UPt₃
Forbidden gap: 0 eV

uranium digermanide
Forbidden gap: 0 eV

UAgCu₄
Forbidden gap: 0 eV

USn₃
Forbidden gap: 0 eV

UFe₂Ge₂
Forbidden gap: 0 eV

U₃Ir
Forbidden gap: 0 eV